| formula | unit cell, measured |
|---|---|
| FeH14SO11 (P21/c, 120 K) | 8.92 Å³ per atom |
| Fe3PO7 (R3m, powder, 295 K) | a = 8.004 Å, c = 6.86 Å |
| NdMg12 (I4/mmm) | a = 10.31 Å, c = 5.93 Å, 24.24 Å³ per atom |
| NdTaO4 (C2/c, ceramic, M-type fergusonite, I2/a, I2/a setting) | a = 5.516 Å, b = 11.246 Å, c = 5.116 Å |
| MoP (P-6m2) | a = 3.22 Å, c = 3.19 Å |
| Mg2B2O5 (P-1) | a = 6.156 Å, b = 9.223 Å, c = 3.122 Å |
| Ba3GaAs3 (Pnma, 200 K) | a = 13.359 Å |
| K3InI6O18 (Fdd2, 293 K) | a = 8.298 Å, b = 39.596 Å, c = 11.258 Å, 16.51 Å³ per atom |